Ba2ZnCu2(SeO)2 possesses a band gap of 2.22 eV. Cu2WO4 possesses a band gap of 1.97 eV. CuInTe2 is a semiconductor with a band gap of around 0.95 eV. Take the band gap of CuInS2 to be 1.53 eV. SrCu2As2 is a metallic conductor, and has no band gap. CuIn5S8 has a band gap of around 1.3 eV.